La₂Au₃Sn₆ is metallic, so its band gap is 0 eV.

How wide is the band gap in La5Cu6.33O4S7? It's 2.0 eV.

$E_g$(LaBi₂ClO₄) = 2.79 eV.

For La₃TaO₇, the band gap is about 4.6 eV.

For Co₄La₃Sn₁₃, the band gap is zero.

For Kr, the band gap is about 11.61 eV.